Gap
- Ba0.5Sr0.5Nb2O6: 3.4 eV
- strontium niobium oxynitride (SrNbO2N): 1.8 eV
- Sr2Co(BO3)2: 3.5 eV
- SrFe2P2: 0 eV